| Material | Band gap (eV) |
|---|---|
| MnFeCoGe | 0 |
| Fe1.4Ga0.6O3 | 2.46 |
| CuFeS2 | 0.53 |
| Fe3Si | 0 |